The energy gap in CdTl₂SnSe₄ amounts to 1.39 eV.

Nb₂SnO₆'s energy gap is approximately 2.3 eV.